The band gap in LaOMnAs amounts to about 1.07 eV. GaLa3 is a metallic conductor, and has no band gap. IrLaSi2 is a metal, with no band gap. The valence and conduction bands of La4Ti3O12 are separated by 3.9 eV. The band gap of LaPd2As2 is 0 eV, as it is metallic. The band gap of GeIrLa is 0 eV, as it is metallic.